Reported measurements

| composition | value [muB per transition-metal atom], measured |
|---|---|
| Mn3Ga (P63/mmc, polycrystal, 5 K): Net saturation moment at 5 K, averaged over Mn and Fe atoms, of hexagonal Mn2.9Ga with Fe replacing 50% of the Mn (not Ga) | 1.29 |